Sr2CeIrO6 is a narrow-gap material. Its forbidden gap is 0.3 eV.

CaIrO3 has a forbidden gap of 0.34 eV.

IrMo3 is a metal, with no forbidden gap.

In3Ir is a metallic conductor, and has no forbidden gap.

Ir2Ga9 is a metal, with no forbidden gap.

It takes approximately 1.2 eV to lift an electron across the forbidden gap of IrSi3As3.